Dysprosium has a bandgap of 0 eV. It is a metal.

Dy3GaS6 is a semiconductor. Its bandgap is 2.8 eV.

Red copper oxide is known to have a bandgap of 2.1 eV.

The bandgap of CuBiSeCl2 is approximately 1.33 eV.